Task: give the experimental result for Ca2SiO4 (P21/c, at 589 nm, middle principal value).
Answer: refractive index 1.715

Q: What refractive index has been measured for Cu(AsO2)2 (P42/mbc, in the basal plane)?
A: 1.9.

Q: What refractive index has been measured for TlBr (Pm-3m, at 589 nm)?
A: 2.418.

Task: give the experimental result for Zr0.786Y0.214O1.893 (Fm-3m, at 589 nm).
Answer: refractive index 2.1585

Task: give the experimental result for BaCl2O2H4 (P21/c, powder, at 589 nm, middle principal value).
Answer: refractive index 1.639

Q: What refractive index has been measured for Ge (Fd-3m, at 9720 nm, 300 K)?
A: 4.0034.

Task: give the experimental result for Al0.342Ga0.658As (F-43m, at 1550 nm, zinc blende, 293 K).
Answer: refractive index 3.218

Task: give the experimental result for CaSO4 (Cmcm, at 589 nm, middle principal value).
Answer: refractive index 1.576

Task: give the experimental result for TlClO4 (Pnma, powder, at 589 nm, middle principal value).
Answer: refractive index 1.644

Task: give the experimental result for Ag2SO4 (Fddd, powder, at 589 nm, least principal value).
Answer: refractive index 1.756

Q: What refractive index has been measured for NH4H2PO4 (I-42d, at 546 nm, along c, 293 K)?
A: 1.4808.

Q: What refractive index has been measured for NH4ClO4 (Pnma, powder, at 589 nm, least principal value)?
A: 1.481.